It takes 4.2 eV to lift an electron across the band gap of Na2SnO3. With a band gap of about 0.64 eV, SnSe0.7Te0.3 is a semiconductor.